Values from experiment

Task: give the experimental result for EuAgSb (P63/mmc).
Answer: unit cell c = 8.29 Å

Q: What unit cell has been measured for SrI2 (Pnma)?
A: a = 12.33 Å, b = 4.92 Å, c = 8.38 Å, 42.4 Å³ per atom.